RbCuTeS3 is characterized by an energy gap of 1.95 eV. The energy gap of RbC8 is 0 eV, as it is metallic. RbWTaO6 is a wide-gap material. Its energy gap is around 3.8 eV. How wide is the energy gap in Rb2AgPS4? It's 2.6 eV.